Measured properties

formula & method & value [% of implanted In atoms] \\
\hline
SiC (F-43m): Share of dilute implanted In atoms that sit on substitutional Si sites in 3C-SiC after implantation at 800 °C: 72 ± 8 %. Their displacement from the ideal Si site is no more than lattice vibrations account for & experiment & 72 \\